Table 9. Band-gap energy of some solids
Material	$E_g$ (eV)
K2Fe4O7	1.44
K6Sb12O18(SbS3)2	2.25
KY(WO4)2	4.3
K2PdC2	2.55
K3Ta2S11	2.21
KYGeS4	3.15
KTbSe4	1.65
potassium trivanadate	1.91
KCu4S2Te	0
potassium calcium fluoride (KCaF3)	10.86